| Material | Band-gap energy (eV) |
|---|---|
| zinc arsenide (Zn3As2) | 0.93 |
| ytterbium monoarsenide (YbAs) | 0 |
| In0.99Ga0.01As | 0.41 |
| PrOs4As12 | 0 |
| silicon arsenide (SiAs) | 1.45 |
| PrZnAsO | 1.9 |